Table 2. Band-gap energy of some solids
Material	E_g (eV)
C₂CoTh	0
PdTh₂	0